C (Fd-3m, 295 K) by measurement -> thermal conductivity of the isotopically enriched crystal 3100 W/(m K)